Tantalum trialuminide (TaAl3) has a band gap of 0 eV. It is a metal.

How wide is the band gap in Ba3Ta2Se9? It's around 1.6 eV.

The band gap in yttrium tantalate amounts to around 5.1 eV.

The accepted value for the band gap of tantalum trisulfide (TaS3) is about 0.14 eV.

Li2SrTa2O7 has a band gap of approximately 3.9 eV.

With a band gap of around 2.5 eV, KTaN2 is a semiconductor.

What is the band gap of bismuth tantalate (BiTaO4)? It is about 2.7 eV.

With a band gap of about 3.88 eV, rubidium lanthanum tantalate is a wide-gap material.

Barium metatantalate (BaTa2O6) is a wide-gap material. Its band gap is around 4.1 eV.

Tantalum digermanide has a band gap of 0 eV. It is a metal.